{"formula": "LiNbO3 (R3c, along c, at room temperature, on crystals)", "source": "measured", "electric polarisation [μC/cm²]": 70}
{"formula": "TiPbO3 (P4mm, along c)", "source": "measured", "electric polarisation [μC/cm²]": 75}
{"formula": "SbSI (Pna21, along c, only 22 K below the Curie point, at 273 K)", "source": "measured", "electric polarisation [μC/cm²]": 25}